Nd₂Se₃ is characterized by a bandgap of about 1.6 eV.

Tl₄PbSe₃ is a narrow-gap material with a bandgap of around 0.34 eV.

Take the bandgap of Zn0.97Cd0.03Se to be about 2.66 eV.

For CuSSe, the bandgap is zero.